| Material | Gap (eV) |
|---|---|
| AuIn5Te8 | 0.77 |
| La3Sb4Au3 | 0.15 |
| ScAu | 0 |
| AuPb2 | 0 |
| AuTeI | 0.9 |
| BeAu | 0 |